Table 9. Band gap of some solids
Material	Eg (eV)
ReSeS	1.39
KCu₄Se₃	0
ZnCr₂Se₄	1.28
Tl₄PbSe₃	0.34
GaSe0.7Te0.3	1.79
Fe0.17ZrSe2	0.43